IrSn2 is a metal, with no band gap. Bi2Ir2O7 is a metallic conductor, and has no band gap.